Some typical values of the energy gap are 2.8 eV for Tl4CdI6, 1.57 eV for Tl2Hg3Se4, 1.93 eV for TlGaSe2, 2.2 eV for Tl4SiS4, 0 eV for K8Na3Tl13 and 1.56 eV for TlSbS2.